Measured properties

Li2O (Fm-3m, powder, 295 K): Volume decrease of Li2O on changing from antifluorite (Fm-3m) to anticotunnite (Pnma) near 50 GPa at room temperature, from 17.56 to 16.61 A^3 per formula unit (positive means Pnma is smaller; ±0.8) | experimental | value 5.4 %